The band gap is 3.21 eV in Bi2TeO5, against 0.24 eV in Bi1.5Sb0.5Te1.7Se1.3. PbIn6Te10 is characterized by a band gap of 1.08 eV. The band gap of Bi0.3Sb1.7Te3 (0.2 eV) is narrower than that of CuGaTe2 (1.23 eV). TmTe has a band gap of 0.3 eV. ZnIn2Te4 is known to have a band gap of 1.4 eV. How wide is the band gap in MnTe? It's 1.3 eV. $E_g$(Bi1.1Sb0.9Te2S) = 0.36 eV. How wide is the band gap in PbTe? It's approximately 0.31 eV.